ZnSiAs2
Band gap: 1.7 eV

CsZnGdTe3
Band gap: 2.12 eV

Cd0.877Zn0.123Te
Band gap: 1.58 eV

ZnFe2O4
Band gap: 1.9 eV

Cu2ZnSiTe4
Band gap: 1.47 eV

Co0.6Zn0.4Fe2O4
Band gap: 1.32 eV

ZnGeP2
Band gap: 2.2 eV

Zn0.9Mn0.1Ga2Se4
Band gap: 2.34 eV

ZnCd3O4
Band gap: 2.8 eV

AuZn3
Band gap: 0 eV